## EuIn2As2 (P63/mmc, at 5 K, by Eu Mössbauer spectroscopy, for Eu)
Lab-measured results
hyperfine field: 26 T

## LiEuH3 (Pm-3m, extrapolated to 0 K, by ¹⁵¹Eu Mössbauer spectroscopy, for Eu)
Lab-measured results
hyperfine field: 25 T

## EuFe2P2 (I4/mmm, at 5 K, by Mössbauer spectroscopy, on a polycrystal, for Eu)
Lab-measured results
hyperfine field: 30 T

## FeHO2 (Pnma, roughly, at 4.2 K, by Mössbauer spectroscopy, on a well-crystallised sample, for Fe)
Lab-measured results
hyperfine field: 51 T